Laboratory data

formula, source, melting point [K]
Sm2O3 (Im-3m), experimental, 2583
TiNi3 (P63/mmc), experimental, 1653
HfC0.98 (Fm-3m), experimental, 4232
"Tm2S3 (P21/m, polycrystal)", experimental, 1938
Re2O7 (P212121), experimental, 570
TlI (Pm-3m), experimental, 714.9
FeAl2O4 (Fd-3m), experimental, 2053
CH3N3O2S (P-1), experimental, 291
NaS2 (I-42d), experimental, 558
TaC0.94 (Fm-3m), experimental, 4041
NbRu (Pm-3m), experimental, 2215
"Tl6SeI4 (P4/mnc, by differential thermal analysis)", experimental, 705
KBO2 (R-3c), experimental, 1220
CeGa2 (P6/mmm), experimental, 1717
BCl3 (P63/m), experimental, 166
CuBr (Im-3m), experimental, 765
Xe (Fm-3m), experimental, 161.4
BaNa2Mg(PO4)2 (P-3m1), experimental, 1385
ZnGeP2 (F-43m), experimental, 1311
HoS0.994O0.006 (Fm-3m), experimental, 2608
"ZrB2 (P6/mmm, polycrystal)", experimental, 3546
SrZrO3 (Pm-3m), experimental, 2920
MgCl2 (R-3m), experimental, 987
NbSi2 (P6422), experimental, 2208